The accepted value for the band gap of Nd4(GeS4)3 is about 2.62 eV.

Consider Li2TeS3, which has a band gap of 1.95 eV.

ZnCaOS has a wider band gap (3.7 eV) than AgZnPS4 (2.76 eV).

Cd4GeS6 exhibits a band gap of around 2.52 eV.

C22H22N2O2S2 possesses a band gap of around 2.73 eV.

The conduction band of CaGa2S4 lies 4.2 eV above its valence band.

Tl2Hg3S4 is a semiconductor whose band gap is 2.05 eV.

Going from Ag5SbS4 to K2TiCu2S4, the band gap rises from 1.6 eV to 2.04 eV.